Measured properties

SrTi0.95Zr0.05O3 (Pm-3m, UV-visible absorption onset) | measured | band gap 3.1 eV
Si (Fd-3m, diamond cubic, spectrophotometer transmittance, 293 K) | measured | band gap 1.1 eV